| Material | $E_g$ (eV) |
|---|---|
| YNi₂B₂C | 0 |
| TmNiSb | 0.26 |
| NiS₂ | 0.27 |
| NiS | 0.15 |